Values from experiment

## Pr2Re3Si5 (P4/mnc, of the Pr moments, at 2 K, by magnetic susceptibility and magnetisation, on a single crystal, for Pr)
Measured results
magnetic order: antiferromagnetic

## SrFe2As2 (Fmmm, orthorhombic, distorted ThCr2Si2-type)
Measured results
magnetic order: antiferromagnetic